Ca₃Mn₂O₇
Band gap: 1.29 eV

NiMn
Band gap: 0 eV

BiMnO₃
Band gap: 0.9 eV

Cu₂MnSnS₄
Band gap: 1.59 eV

ErMnO₃
Band gap: 1.6 eV

MnCd₄Te₅
Band gap: 1.72 eV